Experimental results

SnO (P4/nmm, by ¹¹⁹Sn NMR, for Sn) was studied experimentally, and its NMR shielding span equals 988 ppm.

BaGeP2O8 (C2/m, by magic-angle-spinning NMR, on a powder, for P) was studied experimentally, and its NMR shielding span equals 84 ppm.